Table 8. Bandgap of some solids
Material	$E_g$ (eV)
RhZr₂	0
zirconium vanadate	2.05
KZrCuS₃	1.4
Os₂Zr	0